CaAs3 is a narrow-gap material whose band gap is approximately 0.17 eV.

For InAs0.4Sb0.6, the band gap is about 0.1 eV.

It takes approximately 2.01 eV to lift an electron across the band gap of Na0.35K0.65AsSe2.

The accepted value for the band gap of In3As2P is 0.7 eV.

With a band gap of approximately 0.61 eV, InAs0.76P0.24 is a semiconductor.

The band gap of UAs is 0 eV, as it is metallic.

FeAs2 exhibits a band gap of 0.2 eV.

The conduction band of PtAs2 lies 0.5 eV above its valence band.

AsI3's band gap is 2.08 eV.

The band gap of Th3As4 is 0.43 eV.